What is the band gap of Cs5P5Se12? It is about 2.17 eV. Cs2InP2S7 is a wide-gap material with a band gap of 3.24 eV. The valence and conduction bands of Cs3Bi2Br4.48Cl4.52 are separated by approximately 2.78 eV. What is the band gap of CsTe2O6? It is 1.36 eV.